composition, source, unit cell
"CeFe4P12 (Im-3, 300 K)", measured, a = 7.791 Å